Gap
- K2SbF2Cl3: 4.01 eV
- NbS2Cl2: 1.89 eV
- Hg3Te2UCl6: 2.6 eV
- LiCl: 9.4 eV
- Cs2SnBr4.25Cl1.75: 3.33 eV
- KCl: 8.5 eV